The bandgap is 1.4 eV in CsCu5Se3, against 1.3 eV in Ga2Se1.2Te1.8.